Laboratory data

PbGa6Te10 (P3121, polycrystal) was studied experimentally, and its mean speed of sound equals 1.775 km/s.

YbMg2Sb2 (P-3m1, polycrystal, 95% dense, 295 K) was studied experimentally, and its mean speed of sound equals 2.786 km/s.

PbGa6Te10 (P3221, polycrystal) was studied experimentally, and its mean speed of sound equals 1.775 km/s.

Gd2Zr2O7 (Fm-3m, 98.25% dense) was studied experimentally, and its mean speed of sound equals 3.752 km/s.

As measured, Ni4Sb8.2Sn3.8 (Im-3, 99% dense, 295 K) is found to have a mean speed of sound of 2.55 km/s.

As measured, Co2SiO4 (Pnma) is found to have a mean speed of sound of 4.039 km/s.